The band gap is 7.3 eV in CsBr, against 2.4 eV in Cs₂HgSe₂(H₂O)₂. CsSnBr₂Cl is a semiconductor whose band gap is about 2.1 eV. Take the band gap of CsCdInTe₃ to be about 1.78 eV. With a band gap of about 1.79 eV, CsI₃ is a semiconductor. The band gap in Cs₃ZnI₅ amounts to about 4.33 eV.